Laboratory data

By experiment, one obtains for InCrO3 (Pnma, powder, 1.5 K) a unit cell of a = 5.354 Å, b = 7.548 Å, c = 5.16 Å.

Measurements on CsSmSiS4 (P212121) yield a unit cell of a = 6.403 Å, b = 6.727 Å, c = 17.775 Å, 27.34 Å³ per atom.

Measurements on K2HoPWO8 (Ibca, 293 K) yield a unit cell of a = 6.882 Å, b = 12.149 Å, c = 19.695 Å, 15.83 Å³ per atom.

Measurements on GdNi5 (P6/mmm, powder) yield a unit cell of a = 4.914 Å, c = 3.968 Å.

Measurements on AuClO (R-3) yield a unit cell of a = 13.624 Å, c = 6.376 Å, 18.98 Å³ per atom.

Measurements on AlFeF5 (Immm) yield a unit cell of a = 3.557 Å, b = 6.203 Å, c = 7.429 Å, 11.71 Å³ per atom.

By experiment, one obtains for SnSe (Pnma, powder, 295 K) a unit cell of a = 11.516 Å, b = 4.151 Å, c = 4.446 Å.

By experiment, one obtains for Nb2Tl4Se11 (P-1, 295 K) a unit cell of 27.89 Å³ per atom.